Table 8. Band gap of some solids
Material	$E_g$ (eV)
PbFe12O19	2.3
Sr3Fe2Cl2O5	2.2